The bandgap of ZnSb is 0.56 eV. The bandgap of YPtSb is 0.16 eV. What is the bandgap of V3Sb? It has none, as it is a metal. What is the bandgap of ErNi0.96Sb? It is about 0.1 eV. The accepted value for the bandgap of Bi1.5Sb0.5YO4Cl is 2.1 eV. The accepted value for the bandgap of SiSbTe3 is 0.6 eV. The bandgap of SbI3(S8)3 is around 2.52 eV. The valence and conduction bands of NaSb3F10 are separated by 5.0 eV. ErPdSb (Eg = 0.28 eV) is a narrow-gap material. Eg(GaAs0.25Sb0.75) = 0.68 eV.